SrNi2As2 has a bandgap of 0 eV. It is a metal.

YbNi4As2 has no bandgap: it is a metal.

The accepted value for the bandgap of BaY2NiO5 is approximately 2.3 eV.

Trinickel disulfide is a metal ($E_g$ = 0 eV).

Ni3Sn4 has a bandgap of 0 eV. It is a metal.

Sc3NiC4 is a metal ($E_g$ = 0 eV).